CsSnBr2Cl is known to have a bandgap of 2.1 eV. CuTe2Cl is characterized by a bandgap of approximately 1.2 eV.